Laboratory data

| formula | value [K per % K], experimental |
|---|---|
| NaCN (Pmmn, powder): Approximate fall of the antiferroelectric ordering temperature (Immm to Pmmn) of NaCN for each 1% of Na replaced by K, from 0 to 8% K; positive means a decrease | 2.5 |